Table 4. Band gap of some solids
Material	E_g (eV)
neodymium tin oxide	3.5
Co(SbO3)2	1.82
NaBi(WO4)2	3.47
strontium yttrium tantalate	4.7